V3Sb is a metallic conductor, and has no bandgap. Sn2SbS1.8Se0.2I3 exhibits a bandgap of approximately 1.6 eV. Take the bandgap of CeSbSe2O to be 0.6 eV. Take the bandgap of TmNiSb to be 0.26 eV. HoNi0.92Sb and CoSbS have bandgaps of 0.15 and 0.69 eV, respectively. The valence and conduction bands of InSbMoO6 are separated by about 2.9 eV. What is the bandgap of SrCu2Sb2? It has none, as it is a metal. The bandgap of Sb2S3 is around 1.7 eV. Another example is Cu3SbSe4, with a bandgap of about 0.31 eV.